Values from experiment

In the laboratory, UIr (P21) shows a net moment of 0.5 μB per formula unit.

In the laboratory, GdCdPd (P-62m, give or take 0.1, in a field of 5 T, at 4.2 K, by magnetisation measurements) shows a net moment of 7.3 μB per formula unit.

According to lab measurements, NpOs2 (Fd-3m, extrapolated to zero field, by magnetisation measurements, on a polycrystal) has a net moment of 0.44 μB per formula unit.

According to lab measurements, ZrZn2 (Fd-3m, roughly, at 1.8 K, by magnetisation measurements) has a net moment of 0.17 μB per formula unit.